Measured properties

## CrCoNiFe (Fm-3m, fcc solid solution, 77 K): earlier neutron value at 77 K
Experimental results
value: 13 mJ/m^2